When AgVO3 (C2/m) is measured, the melting point is 749 K.